NbBe2 is metallic, so its band gap is 0 eV.

Take the band gap of beryllium telluride (BeTe) to be around 2.8 eV.

The conduction band of RbBe2BO3F2 lies about 8.18 eV above its valence band.

The conduction band of beryllium oxide (BeO) lies about 10.6 eV above its valence band.

CsBe2BO3F2 has a wider band gap (8.23 eV) than Cd0.9Be0.1Te (1.72 eV).